Laboratory data

Fe3Pt (Pm-3m): Approximate size of the relative frequency shift of the TA1[110] transverse acoustic phonons of ordered Fe3Pt over the pressure range from ambient to 7 GPa (a stiffening, going by the positive Grüneisen parameters reported) by measurement -> value 50 %
RbI (Fm-3m, powder): Volume decrease of RbI at its pressure-induced rock-salt to CsCl-type transition near 4 kbar, as a percentage of the rock-salt volume at the transition. Positive means contraction by measurement -> value 13.9 %
Ca(FeAs)2 (I4/mmm, powder): Decrease of the tetragonal lattice constant c, relative to undoped CaFe2As2, when 9% of the Fe is replaced by Co (positive means contraction; c falls linearly with Co content) by measurement -> value 0.5 %
Au (Fm-3m): Ratio of orbital to spin magnetic moment of a dilute Co impurity (about 1 at.%) in fcc Au, in a 7 T field at temperatures down to 4 K; positive means the orbital moment is parallel to the spin moment by measurement -> value 33 %
Sb2Te3 (R-3m, powder, 8 K): Relative decrease of the in-plane lattice constant a of the rhombohedral phase on compression from near ambient pressure to about 9 GPa, at about 8 K; positive means contraction by measurement -> value 3.7 %
FeCo (Pm-3m): Increase, relative to ambient pressure, in the local magnetostrictive bond displacement (mainly along [100]) of FeCo at 7 GPa hydrostatic pressure, taken from the amplitude of the Fe K-edge differential X-ray absorption signal; positive means larger under pressure; uncertainty 10 percentage points by measurement -> value 20 %
Cu3P (P63cm): Occupancy of the Cu4 site (Wyckoff 6c, between the Cu-P honeycomb nets) in Cu2.79P near room temperature, 100% meaning no vacancies; copper vacancies are found only on the two 6c sites, Cu3 and Cu4, while the 2a and 4b sites are full by measurement -> value 90 %
Mn3Ge (P63/mmc, powder, 90 K): Spontaneous volume magnetostriction at 90 K: cell volume in the 120° antiferromagnetic state relative to the paramagnetic volume roughly extrapolated from above the Néel temperature (positive means the ordered state is larger) by measurement -> value 0.6 %
PbS (Fm-3m, 80 K): Share of trace Sb atoms (at most 1e17 per cm3) that sit on S sites rather than Pb sites in Pb-rich n-type PbS (about 5e18 electrons per cm3), taken as the relative area of the anion-site line in the 119Sb emission Mössbauer spectrum (±2) by measurement -> value 78 %
InP (F-43m): Relative increase of the relaxed cubic lattice constant over that of InP when about 2.4% of the P atoms are replaced by Bi (positive: the lattice expands), from an epitaxial layer's mismatch assuming InP's Poisson ratio by measurement -> value 0.24 %
LaSb (Fm-3m): Volume collapse of LaSb at the pressure-induced transition from rock salt (B1) to the primitive tetragonal phase near 11 GPa (positive means the volume decreases) by measurement -> value 10.1 %
InP (F-43m, 295 K): Relative volume decrease of InP at its pressure-induced zinc-blende to rocksalt transition (10.4 to 13.3 GPa, room temperature); positive means the rocksalt phase is denser by measurement -> value 15.7 %